[experimental] CaS (Fm-3m, from the absorption and Stokes shift): Eu2+ emission energy = 1.9 eV